Cd0.2595Hg0.7405Te has a 0.16 eV band gap.

CsAgTeS3 has a wider band gap (2.4 eV) than silver gallium ditelluride (AgGaTe2) (1.32 eV).

Samarium sesquitelluride exhibits a band gap of 0.7 eV.